| Crystal | Energy gap (eV) |
|---|---|
| CuBaSiTe3 | 1.65 |
| CuTeCl | 1.4 |
| AgAlTe2 | 2.27 |
| BiTeCl | 0.7 |
| Ge(BiTe2)2 | 0.2 |
| Hg0.8Cd0.2Te | 0.17 |
| Sm2Te3 | 0.7 |
| Li2TeS3 | 1.95 |
| Te | 0.33 |
| Cs2ZnGe3Te8 | 1.07 |